The bandgap is 0.07 eV for Ce3Sb4Au3, 0 eV for CePt, 0 eV for CeIrSn and 6.16 eV for Cs2NaY0.997Ce0.003Br6.